CoTe2 is a metallic conductor, and has no band gap.

TiCo is a metal, with no band gap.